Experimental results

composition	value (experimental) [Ohm]
RuO2 (P42/mnm, powder): Approximate electrical resistance (not resistivity) of a pressed RuO2 powder sample at 12.4 GPa, its minimum at the end of the rutile range, down from about 0.184 Ohm at 2.4 GPa; it includes grain-boundary scattering and depends only weakly on temperature (temperature of the value not stated)	0.152